The band gap is 0 eV for ThAsSe and 2.55 eV for silver aluminium selenide (AgAlSe2).